composition & method & value [1/A] \\
\hline
SrFeO3 (Pm-3m, film): Magnitude of the helimagnetic wavevector along [111] under +0.5% tensile biaxial strain in the (001) plane, 3% smaller than the 0.367 1/A quoted for the unstrained bulk (helix period about 1.76 nm) & experiment & 0.356 \\